Ba1.812H2.618Br has a band gap of about 3.1 eV.

BaZr0.8Sn0.2O3 possesses a band gap of around 4.5 eV.

Ba2YNbO6 is characterized by a band gap of approximately 3.8 eV.

BaAl2B2O7 exhibits a band gap of 6.19 eV.

Ba3GeO's band gap is 0.58 eV.

Zn2BHO4 has a wider band gap (5.33 eV) than Ba5Nb4O15 (3.8 eV).

B2Ir3Th is a metallic conductor, and has no band gap.

Consider Ba2B5O9Cl, which has a band gap of 6.56 eV.

Bi4B2O9 is a wide-gap material with a band gap of 3.02 eV.